Fe₂Mo₃O₈ is known to have a bandgap of 1.0 eV. FeB₄ is a metal, with no bandgap. It takes approximately 0.35 eV to lift an electron across the bandgap of KFeS₂. FeP₂'s bandgap is around 0.37 eV. PrFeO₃ ($E_g$ = 1.99 eV) is a semiconductor. Another example is CaFe₂O₄, with a bandgap of approximately 1.9 eV. The valence and conduction bands of EuCu₃Fe₄O₁₂ are separated by approximately 0.12 eV. It takes 2.58 eV to lift an electron across the bandgap of LiFeP₂O₇. The valence and conduction bands of YFeO₃ are separated by approximately 2.6 eV. For K₂FeGe₃Se₈, $E_g$ = 1.95 eV.